The band gap is 0 eV for zirconium monosulfide, 1.88 eV for BaHf0.176Zr0.824S3, 4.0 eV for zirconium tungstate and 0 eV for ZrRuSi.